{"formula": "Fe (Fm-3m): Moment per Pt atom in disordered fcc Fe with 25 at.% Pt, positive meaning parallel to the Fe moments (2.75 muB each); inferred from bulk magnetization rather than measured site by site", "source": "lab-measured", "value [muB]": 0.45}
{"formula": "CoPt3 (Pm-3m): Magnetic moment induced on each Pt atom, parallel to the Co moments, in ferromagnetic, chemically ordered (L1_2) CoPt3", "source": "lab-measured", "value [muB]": 0.26}